For bismuth nickelate, $E_g$ = 1.1 eV. The bandgap of hafnium nickel stannide (HfNiSn) is 0.49 eV. For NiMoO₄ (C2/m), $E_g$ = 2.2 eV. TmNiSb is characterized by a bandgap of 0.26 eV.